Zinc oxide has a 3.35 eV bandgap.

How wide is the bandgap in EuZn2Sb2? It's 0.45 eV.

Ba2ZnS3 has a 3.18 eV bandgap.

Zn2PN3 is characterized by a bandgap of about 3.7 eV.